| Compound | Energy gap (eV) |
|---|---|
| Cs3Sb1.7Bi0.3Cl9 | 2.85 |
| CsCu2Br3 | 3.89 |
| CsCuTeS3 | 2.15 |
| Cs2SnCl6 | 3.9 |